Values from experiment

formula & method & value [meV/GPa^2] \\
\hline
ZnO (P63mc, nanostructure, 295 K): Quadratic hydrostatic pressure coefficient beta of the band gap (near-band-edge emission) of wurtzite ZnO nanowires, in the fit E(P) = E(0) + alpha P + beta P^2 with alpha = 29.6 meV/GPa; negative means the widening slows as pressure rises & experiment & -0.43 \\